Yttrium(III) hydride (YH3) is known to have a bandgap of around 2.45 eV.

Cu3YTe3 ($E_g$ = 0.72 eV) is a semiconductor.

YPd2Si2 is a metal ($E_g$ = 0 eV).

Y3Ir is metallic, so its bandgap is 0 eV.